| Material | E_g (eV) |
|---|---|
| Ni₅Zr | 0 |
| HoNi0.92Sb | 0.15 |
| Sr₂NiTeO₆ | 3.71 |
| NiSi | 0 |